Some typical values of the band gap are 4.46 eV for Ba2GdSbO6 and 4.7 eV for Ca2GdSbO6.